AgCrO₂ is characterized by a band gap of approximately 1.68 eV. Another example is Ag₂CrO₄, with a band gap of approximately 1.8 eV. Consider CrNbO₄, which has a band gap of approximately 2.39 eV. Cr₃Ge has no band gap: it is a metal. CrB is a metal, with no band gap. LaCrGe₃ is a metal, with no band gap. The band gap of AgCrSe₂ (0.5 eV) is narrower than that of CuCrO₂ (3.2 eV). CrSbS₃ is a semiconductor. Its band gap is 0.9 eV. The band gap of CoSc is 0 eV, as it is metallic.